[measured] Li2O2 (P63/mmc): unit cell = a = 3.142 Å, c = 7.65 Å
[measured] CsAuCl4 (C2/c): unit cell = a = 12.923 Å, b = 6.171 Å